Ni3Mn is a metal ($E_g$ = 0 eV).

Mn4Ta2O9 has a bandgap of 3.5 eV.

The bandgap in BiMnVO5 amounts to 1.8 eV.

$E_g$(Cs2MnP2Se6) = 2.19 eV.

$E_g$(Hg0.85Mn0.15Se) = 0.41 eV.

MnFeCoGe is metallic, so its bandgap is 0 eV.